The band gap of Mg3Sb1.4Bi0.6 is 0.27 eV. What is the band gap of MgSiP₂? It is about 2.03 eV. Zn0.5Mg0.5Ga2O4 is known to have a band gap of about 4.75 eV. Sr₂MgSi₂O₇ has a 7.0 eV band gap.